Laboratory data

As measured, Ni3P2O8 (P21/c) is found to have a unit cell of 10.65 Å³ per atom.

As measured, La3AuGeS7 (P63, 100 K) is found to have a unit cell of a = 10.39 Å, c = 5.885 Å.

InCu(PSe3)2 (P-31c) was studied experimentally, and its unit cell equals a = 6.402 Å, c = 13.358 Å.

As measured, Eu7Cu44As23 (Fm-3m, 293 K) is found to have a unit cell of a = 16.649 Å, 15.59 Å³ per atom.

As measured, V1.6Cr0.4S3 (C2/m, 295 K) is found to have a unit cell of b = 3.298 Å.

As measured, C7H9Br4NTi (C2, 133 K) is found to have a unit cell of 14.55 Å³ per atom.

H5C5NO3 (P-1, 293 K) was studied experimentally, and its unit cell equals 10.03 Å³ per atom.

C3H4O2 (P212121, 150 K) was studied experimentally, and its unit cell equals a = 5.674 Å, b = 9.578 Å, c = 10.724 Å, 8.09 Å³ per atom.